Some typical values of the band gap are 2.53 eV for LaS0.813Se0.187F, 3.8 eV for BaS, 2.8 eV for Dy₃GaS₆, 1.72 eV for KEuSiS₄, 1.65 eV for GeS and 2.1 eV for Na₃VS₄.